In the laboratory, ZrMoFe (P63/mmc) shows a shear modulus of 56.3 GPa. According to lab measurements, Bi(SbTe2)3 (R-3m) has a shear modulus of 20 GPa. According to lab measurements, Pu (P21/m, polycrystal, 297.9 K) has a shear modulus of 45.85 GPa. According to lab measurements, Ni3Sn4 (C2/m, 293 K) has a shear modulus of 50 GPa. In the laboratory, V15Ti (Im-3m) shows a shear modulus of 45.2 GPa. In the laboratory, Mg2Si0.49Sn0.5Bi0.01 (Fm-3m, 295 K) shows a shear modulus of 36.3 GPa. In the laboratory, TiB2 (P6/mmm) shows a shear modulus of 264.3 GPa. In the laboratory, Ni (Fm-3m) shows a shear modulus of 78.5 GPa. In the laboratory, Ti2SC (P63/mmc, ceramic, hexagonal 211 MAX phase, 300 K) shows a shear modulus of 125 GPa. In the laboratory, Cu6Sn5 (C2/c) shows a shear modulus of 35.9 GPa. According to lab measurements, WC (P-6m2, polycrystal) has a shear modulus of 304 GPa. According to lab measurements, CdSe (P63mc, polycrystal, 295 K) has a shear modulus of 15.29 GPa.